Experimental results

[experimental] Co1.7MnGa1.3 (F-43m, 5 K): saturation moment per atom = 0.59 μB
[experimental] ZrAlCo2 (Fm-3m): saturation moment per atom = 0.1975 μB
[experimental] Ba3Nb2NiO9 (P-3m1, polycrystal, 1.4 K): saturation moment per atom = 0.1467 μB
[experimental] MnGaCoNi (Fm-3m, 6 K): saturation moment per atom = 1.117 μB
[experimental] GdNi2.7Fe0.3 (R-3m, 2 K): saturation moment per atom = 1.518 μB
[experimental] CoFeMnSi (F-43m, quaternary Heusler, Y-type (LiMgPdSn)): saturation moment per atom = 0.925 μB
[experimental] CoFeMnSn (F-43m): saturation moment per atom = 1.01 μB
[experimental] CeCuGa3 (I4/mmm, tetragonal BaAl4-type, Cu/Ga disordered, 2 K): saturation moment per atom = 0.28 μB
[experimental] Fe0.66Co0.34 (Im-3m, nanostructure, 5 K): saturation moment per atom = 2.369 μB
[experimental] LaRh0.5Mn0.5O3 (Pnma, film, perovskite, partially B-site disordered, 10 K): saturation moment per atom = 0.34 μB
[experimental] EuMgSi (Pnma, powder, 3 K): saturation moment per atom = 2.3 μB
[experimental] Mn5SiB2 (I4/mcm, polycrystal, 5 K): saturation moment per atom = 0.7664 μB
[experimental] CoFeMnSn (F-43m, 5 K): saturation moment per atom = 1.025 μB
[experimental] Ba2CoWO6 (Fm-3m, 1.6 K): saturation moment per atom = 0.21 μB
[experimental] Fe3O4 (Fd-3m, nanostructure, 5 K): saturation moment per atom = 0.5448 μB
[experimental] NdAl4Ge2Au (R-3m, along c, 1.8 K): saturation moment per atom = 0.1762 μB